| compound | unit cell, experimental |
|---|---|
| Ag4Bi2O5 (Pnna) | a = 14.283 Å, b = 5.692 Å, c = 8.777 Å, 16.22 Å³ per atom |
| NiAsRh (P4/nmm) | a = 3.55 Å, c = 6.157 Å, 12.93 Å³ per atom |
| LaPd3 (Pm-3m) | a = 4.234 Å, 18.98 Å³ per atom |
| YbAlRh (Pnma, 293 K) | a = 6.761 Å, b = 4.126 Å, c = 7.893 Å, 18.35 Å³ per atom |